It takes 3.22 eV to lift an electron across the forbidden gap of LaNb3O9.

Nb2B5 is a metallic conductor, and has no forbidden gap.

What is the forbidden gap of K3Li2Nb5O15? It is 3.2 eV.

With a forbidden gap of about 2.58 eV, Tl3NbS4 is a semiconductor.

Na0.5Bi2.5Nb2O9 is known to have a forbidden gap of around 3.46 eV.

SrNb2O6 has a forbidden gap of 4.18 eV.

Nb21S8 is metallic, so its forbidden gap is 0 eV.

With a forbidden gap of 3.5 eV, KCa2Nb3O10 is a wide-gap material.

NbSiAs is a metal, with no forbidden gap.

Bi2GaNbO7 has a forbidden gap of 2.75 eV.